Table 3. Gap of some solids
Material	$E_g$ (eV)
Ba₂GdInSe₅	2.24
NaInS0.5Se1.5	2.48